LaHfO2N is a wide-gap material. Its gap is 3.35 eV. The gap of LaIrSi3 is 0 eV, as it is metallic. La5Cu6.33O4S7's gap is about 2.0 eV. LaZnPO has a gap of around 1.5 eV.